Take the energy gap of BaSn2S5 to be about 2.35 eV.

The energy gap of ZrS is 0 eV, as it is metallic.

How wide is the energy gap in Bi1.1Sb0.9Te2S? It's 0.36 eV.

E_g(Cu3BiS3) = 1.2 eV.

CdSc2S4 and CsGdZnS3 have energy gaps of 2.3 and 3.7 eV, respectively.

The energy gap of CsCu5S3 is 1.41 eV.

It takes about 3.63 eV to lift an electron across the energy gap of Ba3S(GeOS3).

For MnAs3H4S6N, the energy gap is 2.08 eV.

The accepted value for the energy gap of SnS1.2Se0.8 is approximately 1.71 eV.